Some typical values of the band gap are 1.8 eV for AgIn₅S₈, 1.38 eV for copper cadmium tin sulfide (Cu₂CdSnS₄), 2.52 eV for C₃₀H₃₈N₂O₂S₂, 2.29 eV for CuGaS1.5Se0.5, 1.28 eV for Li₂MnSn₃S₈, 3.32 eV for Cs₂ZnGe₃S₈, 2.81 eV for Cs₂Hg₃S₄, 2.53 eV for SmSF, 2.7 eV for BaSF and 0.27 eV for tantalum nickel sulfide (Ta₂NiS₅).